| Compound | E_g (eV) |
|---|---|
| Cu6PS5Cl | 2.22 |
| Cs3Sb0.96Bi1.04Cl9 | 2.83 |
| RbCl | 8.29 |
| Cs3Bi2I6Cl3 | 2.07 |